The valence and conduction bands of Li3AlN2 are separated by 4.4 eV.

LiLaSiS4 has a 3.71 eV bandgap.